Hg2Mg is a metal, with no forbidden gap. For Cd0.2945Hg0.7055Te, the forbidden gap is about 0.22 eV. Going from HgEuGeSe4 to Hg2Cl2, the forbidden gap rises from 1.97 eV to 3.5 eV. Consider Cd0.2595Hg0.7405Te, which has a forbidden gap of about 0.16 eV. HgO's forbidden gap is 2.2 eV.